Pb0.4Ca0.3Sr0.3MoO4 is a wide-gap material with a forbidden gap of 3.4 eV.

TlPbI3 possesses a forbidden gap of 2.3 eV.

PbTb2Te4 possesses a forbidden gap of 0.49 eV.

For Pb3O4, E_g = 2.14 eV.

For Pb3Yb, the forbidden gap is zero.

SnTe(PbSe)4 has a forbidden gap of around 0.14 eV.

The forbidden gap is 3.71 eV in H4Pb3C4Br4O4, against 3.14 eV in Pb2V3Se5O18.

It takes approximately 1.88 eV to lift an electron across the forbidden gap of Pb2P2Se6.

For PbBi2Te4, the forbidden gap is 0.2 eV.